Table 5. Band gap of some solids
Material	E_g (eV)
HgEuSnS4	2.14
CsEuCl3	2.91
EuZrS3	1.09
LiEuPSe4	2.0
Eu(ZnAs)2	1.12
EuS	1.65
EuFe2As2	0
EuAgSeF	2.11
Eu2CuO4	1.7
EuPt4Ge12	0